The valence and conduction bands of C4H4N6O5 are separated by 2.45 eV. LiH3(SeO3)2 ($E_g$ = 4.9 eV) is a wide-gap material. C8H22N2OBi2I8 is known to have a band gap of 1.91 eV. The conduction band of rubidium hydride (RbH) lies 4.91 eV above its valence band.